Consider Mg3(VO4)2, which has a band gap of 3.85 eV.

For NaCu2O2, E_g = 2.25 eV.

CdSiO3 is an insulator whose band gap is around 5.1 eV.

The conduction band of Li2ZrTeO6 lies 4.06 eV above its valence band.